Band-gap energy
- BiOBr0.875I0.125: 2.0 eV
- lithium oxide: 8.0 eV
- burnt lime: 7.0 eV
- diiron trioxide: 2.2 eV